V3Pd is metallic, so its forbidden gap is 0 eV. VBe12 is a metal, with no forbidden gap. What is the forbidden gap of ScVO4? It is 3.49 eV. It takes around 2.29 eV to lift an electron across the forbidden gap of Ni3V2O8. V2AsC has a forbidden gap of 0 eV. It is a metal. V3Sb2 has a forbidden gap of 0 eV. It is a metal. What is the forbidden gap of Pb2VO2(SeO3)2Cl? It is around 2.41 eV. Another example is ScV0.5P0.5O4, with a forbidden gap of 3.46 eV. What is the forbidden gap of VAl3? It has none, as it is a metal. VTa3S6 has no forbidden gap: it is a metal.